Laboratory data

Measurements on H4Pb3C4Br4O4 (Pbcn, at an unstated temperature, from a Tauc plot of absorption) yield an optical gap of 3.71 eV.
Measurements on MoSe1.8Te0.2 (P-6m2, 1 layer, photoluminescence peak) yield an optical gap of 1.49 eV.
By experiment, one obtains for WS1.14Se0.86 (P63/mmc, 1 layer, photoluminescence, 5 K) an optical gap of 1.91 eV.
By experiment, one obtains for Cd0.98Pb0.02O (Fm-3m, film, optical absorption) an optical gap of 2.57 eV.
By experiment, one obtains for LiInO2 (I41/amd, from a Tauc plot, at an unstated temperature, by diffuse reflectance, on a powder) an optical gap of 4.0 eV.
Measurements on C28H20F4N6 (P21/m, optical charge-transfer band) yield an optical gap of 0.81 eV.
By experiment, one obtains for CaO (Fm-3m, at an unstated temperature) an optical gap of 6.9 eV.
Measurements on Li2CdGeS4 (Pmn21, at an unstated temperature, by diffuse reflectance) yield an optical gap of 3.1 eV.
Measurements on RbBe2BO3F2 (R32, UV absorption edge) yield an optical gap of 7.75 eV.
By experiment, one obtains for Sb4O5Cl2 (P21/c, from a Tauc plot that assumes a direct gap, at an unstated temperature, by diffuse reflectance, on a powder) an optical gap of 3.38 eV.
Measurements on Mo0.36W0.64S2 (P63/mmc, 1 layer, A exciton in transmission, 0 K) yield an optical gap of 2.0 eV.
Measurements on SnO2 (P42/mnm, film, transmittance) yield an optical gap of 3.85 eV.
Measurements on WS1.66Se0.40 (P-6m2, 1 layer, A exciton absorption peak) yield an optical gap of 1.89 eV.
Measurements on CrBr3 (R-3, optical absorption, 4.2 K) yield an optical gap of 1.68 eV.
Measurements on RbTiPO5 (Pna21, polarized transmission, along a) yield an optical gap of 3.44 eV.
Measurements on ZnSc2S4 (Fd-3m, at 300 K, by optical measurement) yield an optical gap of 2.1 eV.
Measurements on Y3Ga5O12 (Ia-3d, absorption onset, 295 K) yield an optical gap of 5.5 eV.
By experiment, one obtains for Cs3Sb2Cl9 (P-3m1, powder) an optical gap of 3.09 eV.
By experiment, one obtains for TiO2 (I41/amd, film, transmittance and reflectance) an optical gap of 3.29 eV.
By experiment, one obtains for V2O5 (Pmmn, powder, orthorhombic alpha-V2O5, UV-Vis absorption) an optical gap of 2.47 eV.
Measurements on Cd0.94Ga0.06O (Fm-3m, film, optical absorption) yield an optical gap of 2.66 eV.
Measurements on DyNbO4 (C2/c, from a fit with excitons, not a Tauc plot, at room temperature, by diffuse reflectance, on a powder) yield an optical gap of 4.93 eV.
Measurements on PbTe0.99I0.01 (Fm-3m, diffuse reflectance (DRIFTS), 295 K) yield an optical gap of 0.39 eV.
Measurements on ZrIrSb (F-43m, diffuse reflectance) yield an optical gap of 1.9 eV.
By experiment, one obtains for MoSe2 (P63/mmc, monolayer, optical measurement) an optical gap of 1.6 eV.
By experiment, one obtains for Li2MnO3 (C2/m, roughly, at an unstated temperature, from the optical absorption edge) an optical gap of 2.03 eV.
Measurements on MoSSe (P3m1, film, 1 layer, photoluminescence) yield an optical gap of 1.68 eV.
Measurements on Na2HC3N3O3 (Pnma, powder, UV/Vis absorption edge) yield an optical gap of 5.06 eV.
By experiment, one obtains for Mo0.91Sb0.09S2 (P63/mmc, nanostructure, 1 layer, photoluminescence) an optical gap of 1.8 eV.
Measurements on Lu0.95Eu0.05PO4 (I41/amd, host exciton peak in VUV luminescence excitation, 300 K) yield an optical gap of 8.7 eV.
By experiment, one obtains for NaI (Fm-3m, lowest absorption peak) an optical gap of 5.6 eV.
By experiment, one obtains for TaCuS3 (Pnma, roughly, at an unstated temperature, by diffuse reflectance, on a powder) an optical gap of 1.0 eV.